Experimental results

Experiment gives CaLi2Ge (Pmmn) a unit cell of a = 4.65 Å, b = 5.774 Å.
Experiment gives TiN (Fm-3m, film) a unit cell of a = 4.25 Å.
Experiment gives TlHg3As2Cl3 (Pbcm) a unit cell of a = 6.292 Å, b = 12.341 Å, c = 12.248 Å, 26.42 Å³ per atom.
Experiments find that UTe(PbO4)2 (P21/c, 296 K) has a unit cell of a = 5.742 Å, b = 7.789 Å, c = 7.928 Å.